PbTe0.45Se0.35S0.2
Energy gap: 0.34 eV

Hg3Te2Br2
Energy gap: 2.7 eV

GeBi4Te7
Energy gap: 0.21 eV

trithorium tetranitride (Th3N4)
Energy gap: 1.7 eV

trithorium tetraphosphide (Th3P4)
Energy gap: 0.43 eV

B4Rh4Th
Energy gap: 0 eV